Table 7. Band gap of some solids
Material	$E_g$ (eV)
CsZnHoTe₃	2.12
Cu0.68Ag0.3InTe2	0.9
copper aluminum telluride	2.06
Bi2Te1.5S1.5	0.2
Ga2Se0.6Te2.4	1.2
KCu₄S₂Te	0